$E_g$(NaSnP) = 0.95 eV. La3Rh4Sn13 is a metal ($E_g$ = 0 eV). Another example is SnS1.6Se0.4, with a band gap of 1.9 eV. The band gap in Sn4Se3S amounts to 0.94 eV. The conduction band of Cs2SnI2Cl2 lies 2.62 eV above its valence band. BaSn2S5 is a semiconductor whose band gap is about 2.35 eV. The band gap in TlGaSnSe4 amounts to about 1.95 eV. $E_g$(Cu2Sn3S7) = 0.93 eV. The band gap in GeSnS3 amounts to approximately 2.23 eV. NaSn2As2 has a band gap of 0 eV. It is a metal.